Some typical values of the energy gap are 0.16 eV for MgAgSb and 0 eV for Ag5Zn8.